formula & method & smallest direct gap [eV] \\
\hline
SrO (Fm-3m, at X, at an unstated temperature, by optical measurements, on a single crystal) & experiment & 5.79 \\
Al0.46Cr0.54N (Fm-3m, film, optical transmission and reflection) & experiment & 1.97 \\
TaIrSn (F-43m, powder, diffuse reflectance) & experiment & 2.4 \\
Ge0.97Sn0.03 (Fd-3m, 128 nm, photovoltage spectroscopy, 82 K) & experiment & 0.7 \\